The band gap in CsMgI3 amounts to 4.8 eV. Consider BiI3, which has a band gap of 1.7 eV. How wide is the band gap in BiOI? It's around 1.79 eV. LaI2 has no band gap: it is a metal. RhI3 has a band gap of around 1.2 eV. For GeI2, the band gap is 2.59 eV. Another example is SbI3(S8)3, with a band gap of about 2.52 eV. For TlI, the band gap is approximately 2.8 eV. What is the band gap of RbAu(IO3)4? It is about 2.5 eV. Another example is Cs2Sn2Br3I3, with a band gap of approximately 1.56 eV.